Measured properties

## CuH8C6N2Cl (C2/c, 200 K)
Lab-measured results
unit cell: 10.5 Å³ per atom

## Sc3TlC (Pm-3m, powder)
Lab-measured results
unit cell: a = 4.51 Å

## GdS (Fm-3m)
Lab-measured results
unit cell: a = 5.56 Å

## Ni3As2O8 (P21/c)
Lab-measured results
unit cell: 10.8 Å³ per atom

## CaFe2As1.925P0.075 (I4/mmm)
Lab-measured results
unit cell: a = 3.9 Å, c = 11.69 Å

## CaAlBO4 (Ccc2)
Lab-measured results
unit cell: a = 8.27 Å, b = 15.23 Å, c = 5.73 Å, 12.9 Å³ per atom

## NbP2S8 (P-4n2)
Lab-measured results
unit cell: a = 12.05 Å, c = 7.21 Å, 23.8 Å³ per atom

## KH6C6SIO4 (P21/c, 296 K)
Lab-measured results
unit cell: 13.5 Å³ per atom

## TlBF4 (Pnma)
Lab-measured results
unit cell: a = 9.21 Å, b = 5.72 Å, c = 7.36 Å, 16.2 Å³ per atom

## SrSi6 (Cmcm, powder, 293 K)
Lab-measured results
unit cell: b = 10.26 Å, c = 11.7 Å

## YTiGe (P4/nmm)
Lab-measured results
unit cell: a = 4.05 Å, c = 7.63 Å, 20.8 Å³ per atom

## CdH9C5S3N2Cl (P-1, 293 K)
Lab-measured results
unit cell: 14.0 Å³ per atom

## EuCo1.7Ni0.3P2 (I4/mmm)
Lab-measured results
unit cell: a = 3.8 Å, c = 11.21 Å

## Na3SbSe4 (I-43m, powder, cubic)
Lab-measured results
unit cell: a = 7.5 Å

## Hf3.75Zr0.25N2.48 (R-3m)
Lab-measured results
unit cell: a = 3.21 Å

## UH14C3S2N2O11 (P-1, 150 K)
Lab-measured results
unit cell: 9.2 Å³ per atom

## K2C2O5NH5S2 (P21/c, 293 K)
Lab-measured results
unit cell: 13.0 Å³ per atom

## TbCo3B2 (P6/mmm)
Lab-measured results
unit cell: a = 5.05 Å, c = 3.01 Å, 11.1 Å³ per atom

## La(MnGe)2 (I4/mmm)
Lab-measured results
unit cell: a = 4.19 Å, c = 10.95 Å

## Y4O4Se2.83 (Cmcm, 295 K)
Lab-measured results
unit cell: b = 12.42 Å

## MnPH7CNO5 (P1, 294 K)
Lab-measured results
unit cell: 8.5 Å³ per atom

## EuCu1.82Sb2 (P4/nmm, 295 K)
Lab-measured results
unit cell: a = 4.49 Å, c = 10.78 Å

## Co1.02Pt0.98 (P4/mmm, film)
Lab-measured results
unit cell: c = 3.7 Å

## Y(MnSn)6 (P6/mmm, powder, 295 K)
Lab-measured results
unit cell: a = 5.54 Å, c = 9.02 Å

## KTbS2 (R-3m)
Lab-measured results
unit cell: c = 21.89 Å

## CrNiAs (P-62m)
Lab-measured results
unit cell: a = 6.1 Å, c = 3.65 Å, 13.1 Å³ per atom

## LaRuPO (P4/nmm, powder, tetragonal ZrCuSiAs type)
Lab-measured results
unit cell: a = 4.05 Å, c = 8.41 Å

## Ag2Pd3S (P4132, 293 K)
Lab-measured results
unit cell: a = 7.23 Å

## Sn0.896In0.016Pd3.088 (Pm-3m)
Lab-measured results
unit cell: a = 3.98 Å

## C6H8O4S (P42, 296 K)
Lab-measured results
unit cell: a = 9.01 Å, c = 8.8 Å, 9.4 Å³ per atom

## ErPdAl (Pnma, 295 K)
Lab-measured results
unit cell: a = 6.81 Å, b = 4.39 Å, c = 7.71 Å

## SrRuO3 (Pnma, orthorhombic perovskite (GdFeO3 type), Pbnm setting, 300 K)
Lab-measured results
unit cell: a = 5.57 Å, b = 5.53 Å, c = 7.84 Å